PtSn is a metallic conductor, and has no bandgap. For distrontium stannate (Sr2SnO4), the bandgap is about 4.6 eV.